Band gap
- CuBaSiTe3: 1.65 eV
- FeSi4P4: 1.18 eV
- Lu2SiO5: 6.6 eV
- GdCo9Si4: 0 eV